Take the band gap of RbEuAsS3 to be 2.0 eV. The band gap of Rb3Cu8S6 is 0 eV, as it is metallic.